When InSe (R3m, few layer, layered, photocurrent spectroscopy, 300 K) is measured, the band gap is 1.25 eV.
Researchers measured YbSe (Fm-3m, upper end of a quoted experimental range) and found that its band gap is 1.45 eV.
Researchers measured CuI (F-43m, film, zinc blende (gamma), UV-Vis absorption, 300 K) and found that its band gap is 3.0 eV.
When AlN (P63mc, film, deep-UV photoluminescence, 10 K) is measured, the band gap is 6.14 eV.
When LuFeO3 (Pnma, powder, orthorhombic perovskite, UV-vis absorbance) is measured, the band gap is 2.06 eV.
Researchers measured InAs0.40Sb0.22P0.38 (F-43m, zinc blende, Fourier-transform photoluminescence, 300 K) and found that its band gap is 0.45 eV.
When Bi2Te1.6S1.4 (R-3m, tetradymite, rhombohedral, ARPES, 20 K) is measured, the band gap is 0.2 eV.
When CuInS1.3Se0.7 (I-42d, nanostructure, absorption edge of a dispersion in toluene) is measured, the band gap is 1.25 eV.